Cu₆Si₆O₁₈ is a wide-gap material whose band gap is 3.52 eV.

For MnCuSb, the band gap is zero.

What is the band gap of CuIn₅Te₈? It is approximately 0.94 eV.

Another example is Cu₂I₂Se₆, with a band gap of 1.95 eV.

SrNdCuS₃ is a semiconductor whose band gap is around 1.94 eV.

With a band gap of about 1.43 eV, Cu2GeS1.8Se1.2 is a semiconductor.